| Crystal | Bandgap (eV) |
|---|---|
| Tl3VS4 | 1.8 |
| GeS | 1.65 |
| TiS3 | 1.07 |
| MnGa2S4 | 3.47 |
| Tm2S3 | 2.43 |
| Mo6S6Br2 | 0 |
| KSnAsS5 | 2.11 |
| Mn3As2H26S8N10 | 2.46 |
| ThPS | 0 |
| Pb2GeS4 | 2.29 |